The band gap of ScCuS2 is approximately 2.05 eV. EuCu2SnSe4 is a semiconductor. Its band gap is approximately 1.55 eV. LaCu2Si2 is a metallic conductor, and has no band gap. It takes about 1.2 eV to lift an electron across the band gap of samarium copper oxide.